Table 2. Energy gap of some solids
Material	$E_g$ (eV)
Sr₂ZnMoO₆	2.7
Na₂SrSnS₄	3.12
Sr₂SnS₃F₂	3.06
BaSrZnWO₆	3.5